| Material | Forbidden gap (eV) |
|---|---|
| Li₂SrMn₂N₂ | 0 |
| Ba0.35Sr0.65Si2 | 1.15 |
| Sr₃GeOSe₄ | 3.52 |
| SrCdSnS₄ | 2.05 |
| Sr₂IrO₄ | 0.62 |
| Cu₂SrSiS₄ | 3.04 |
| SrGeOS₂ | 3.9 |
| Sr(RuO₃)₂ | 0.4 |
| SrSi₂O₂N₂ | 5.88 |
| SrPb₃ | 0 |